Cesium (Cs) is a metallic conductor, and has no band gap. E_g(CsGaSnS4) = 3.02 eV. CsCe2CuSe4 has a band gap of 1.55 eV. The valence and conduction bands of Cs3Sb0.96Bi1.04Cl9 are separated by around 2.83 eV. The band gap of CsBi2 is 0 eV, as it is metallic. CsTaN2 is known to have a band gap of about 2.2 eV. Cesium iodide is an insulator. Its band gap is 6.2 eV. E_g(caesium fluoride (CsF)) = 9.9 eV. CsZnErSe3 possesses a band gap of 2.63 eV. CsBa2Nb3O10 is characterized by a band gap of 3.25 eV.